When C18H16N4O2S (P1, 150 K) is measured, the unit cell is 9.7 Å³ per atom.
When H4C5S2N2O3 (P-1, 293 K) is measured, the unit cell is 11.4 Å³ per atom.
When UB2O6 (C2, 296 K) is measured, the unit cell is 12.9 Å³ per atom.
Researchers measured Mg5Ga2 (Ibam) and found that its unit cell is a = 7.02 Å, b = 13.71 Å, c = 6.02 Å, 20.7 Å³ per atom.
Researchers measured Co3O4 (Fd-3m, powder) and found that its unit cell is a = 8.09 Å.
Researchers measured CaPo (Fm-3m, 295 K) and found that its unit cell is a = 6.51 Å.
Researchers measured Cu2H3ClO3 (P21/m) and found that its unit cell is a = 5.72 Å, b = 6.13 Å, c = 5.64 Å.
When Gd3Fe5O12 (Ia-3d, 296 K) is measured, the unit cell is a = 12.47 Å.
Researchers measured Li2ZrF6 (P-31m) and found that its unit cell is a = 4.97 Å, c = 4.66 Å, 11.1 Å³ per atom.
When NaLiZnS2 (P-3m1, 153 K) is measured, the unit cell is a = 3.97 Å.
When ZrMnNi (Fd-3m) is measured, the unit cell is a = 7.06 Å.
When Ir0.91Sn0.09O2 (P42/mnm, film) is measured, the unit cell is a = 4.5 Å, c = 3.14 Å.